Reported measurements

Ag2P2H2O7 (Fddd) was studied experimentally, and its unit cell equals a = 7.026 Å, b = 12.385 Å, c = 27.779 Å, 11.62 Å³ per atom. As measured, Mn3Ir0.8Co0.2Si (P213, 295 K) is found to have a unit cell of a = 6.454 Å. As measured, GdCuSeO (P4/nmm, powder) is found to have a unit cell of a = 3.919 Å, c = 8.723 Å. YZnPO (R-3m) was studied experimentally, and its unit cell equals c = 30.319 Å. As measured, SnSe2 (P-3m1) is found to have a unit cell of a = 3.811 Å, c = 6.136 Å, 25.73 Å³ per atom. Sc3Co2Ge3 (Cmcm) was studied experimentally, and its unit cell equals a = 4.078 Å, b = 9.93 Å, c = 13.243 Å, 16.76 Å³ per atom. As measured, Ge0.98Ti0.02Te (R3m, 295 K) is found to have a unit cell of a = 4.166 Å, c = 10.647 Å. As measured, PbBiO2I (I4/mmm, powder, tetragonal Sillen X) is found to have a unit cell of a = 4.045 Å, c = 13.494 Å. As measured, Ti0.88Nb0.12O0.0018 (Cmcm) is found to have a unit cell of a = 3.047 Å, b = 4.999 Å, c = 4.679 Å. As measured, NdP5O14 (P21/c, 190 K) is found to have a unit cell of 12.80 Å³ per atom. KDyP4O12 (P21/c, 298 K) was studied experimentally, and its unit cell equals 13.40 Å³ per atom. CaFe2As2 (I4/mmm, tetragonal ThCr2Si2-type) was studied experimentally, and its unit cell equals a = 3.912 Å, c = 11.667 Å. Ba5Sn3 (I4/mcm) was studied experimentally, and its unit cell equals a = 9.02 Å, c = 16.78 Å, 42.66 Å³ per atom. As measured, Na2Tl2B10O17 (C2/c) is found to have a unit cell of 11.89 Å³ per atom. GdFeC2 (Amm2, polycrystal) was studied experimentally, and its unit cell equals a = 3.69 Å, b = 4.559 Å, c = 6.007 Å. H10PtC5N2Cl2O2 (P-1, 120 K) was studied experimentally, and its unit cell equals 11.14 Å³ per atom.